Forbidden gap
- MnCu2GeSe4: 1.48 eV
- LaOMnAs: 1.07 eV
- Zn0.12Mn0.88Ga2Se4: 2.65 eV
- MnS2: 2.0 eV
- CaMnGe2O6: 3.44 eV
- Mn5Si3: 0 eV
- GdMnO3: 1.2 eV
- MnF2: 9.0 eV
- CaMnO3: 1.55 eV
- Ca5MnPb3: 0 eV